For LaGdCuO4, the band gap is about 1.8 eV.

For CuAlBr2Cl2, $E_g$ = 4.39 eV.

La2CuSbS5's band gap is 2.06 eV.

What is the band gap of KCu3S2? It is 1.46 eV.